| Material | Eg (eV) |
|---|---|
| chromium sesquisulfide | 0.9 |
| KCeSiS4 | 2.68 |